composition & method & elastic constant C44 [GPa] \\
\hline
Nb (Im-3m, 298 K) & experiment & 29 \\
AlPO4 (P3121) & experiment & 43 \\
CrCoNi (Fm-3m) & experiment & 142 \\
Cu (Fm-3m, fcc, 300 K) & experiment & 75 \\
SiC (F-43m, zinc blende (3C, beta)) & experiment & 256 \\
Na (Im-3m, 300 K) & experiment & 4.3 \\
EuO (Fm-3m, 78 K) & experiment & 54 \\
CsI (Pm-3m, 4.2 K) & experiment & 8.2 \\
MnF2 (P42/mnm, 295 K) & experiment & 31 \\
Ni3Al (Pm-3m, 300 K) & experiment & 125 \\
Ni3Ge (Pm-3m) & experiment & 103 \\
YAg (Pm-3m, 300 K) & experiment & 37 \\
NaClO3 (P213, 298 K) & experiment & 12 \\
MgCO3 (R-3c) & experiment & 58 \\
Ti0.706V0.294 (Im-3m, 298 K) & experiment & 40 \\
Cs2AgBiCl6 (Fm-3m, give or take 1, at 293 K, by Brillouin light scattering, on a single crystal) & experiment & 8.6 \\
SrTiO3 (Pm-3m, cubic perovskite) & experiment & 125 \\
Fe82.33Ga17.6C0.07 (Im-3m) & experiment & 121 \\
Cs2AgBiBr6 (Fm-3m) & experiment & 8.6 \\
EuTe (Fm-3m, 77.6 K) & experiment & 16 \\
URu2Si2 (I4/mmm, 4.2 K) & experiment & 97 \\
ZnP2 (P41212) & experiment & 43 \\
Sn (Fd-3m) & experiment & 32 \\
CdTe (F-43m, at room temperature, on a single crystal) & experiment & 20 \\
ZrW2O8 (P213, alpha, cubic, 300 K) & experiment & 26 \\